calcium orthostannate
Energy gap: 5.05 eV

NaSnAs
Energy gap: 0.65 eV

strontium nickel tungstate
Energy gap: 3.17 eV

SrZn2P2
Energy gap: 1.7 eV